Values from experiment

| compound | thermal conductivity [W/(m K)], measured |
|---|---|
| CuInTe2 (I-42d, 295 K) | 6.2 |
| Ba0.66Sr0.34F2 (Fm-3m, 300 K) | 3.1 |
| Mg3Sb2 (P-3m1, 295 K) | 2.1 |
| P (Cmce, along b, 300 K) | 6.5 |
| Gd0.99Sc0.01VO4 (I41/amd, in the basal plane, 300 K) | 9.6 |
| Er2Si2O7 (C2/m, polycrystal, 295 K) | 4.6 |
| AgInSe2 (I-42d, polycrystal, 300 K) | 0.99 |
| BAs (F-43m, 295 K) | 1160 |
| TbScO3 (Pnma, along a, 350 K) | 2 |
| Ho3Ga5O12 (Ia-3d, 300 K) | 6.5 |
| LiY0.35Lu0.65F4 (I41/a, 300 K) | 4 |
| TlBiS2 (R-3m, 300 K) | 0.88 |
| SiSbTe3 (R-3, polycrystal, subtracted, 310 K) | 1 |
| Cd0.37Zn0.63Se (F-43m, 295 K) | 2.1 |
| Cu0.01Bi2S3 (Pnma, subtracted, 295 K) | 1.1 |
| KP(HO2)2 (I-42d, along c, 295 K) | 1.3 |
| Ba4Zr3S10 (Fmmm, along c, 295 K) | 0.42 |
| In0.80Ga0.20N (P63mc, film, 302 nm, 295 K) | 5.1 |
| CrSi2 (P6422, polycrystal, 94% dense, subtracted, 300 K) | 12 |
| PbTe (Fm-3m, polycrystal, subtracted, 295 K) | 1.7 |